It takes 0.07 eV to lift an electron across the band gap of ZrTe₅.

For Tc₂Zr, the band gap is zero.

Os₂Zr has no band gap: it is a metal.

ZrTe₃ has a band gap of 0 eV. It is a metal.

Zr₂Ru₃Si₄ has no band gap: it is a metal.

ZrN is metallic, so its band gap is 0 eV.

Li₂ZrTeO₆ is a wide-gap material with a band gap of around 4.06 eV.

The conduction band of ZrO₂ lies 5.8 eV above its valence band.

ZrS is metallic, so its band gap is 0 eV.

Zr₃Tl has a band gap of 0 eV. It is a metal.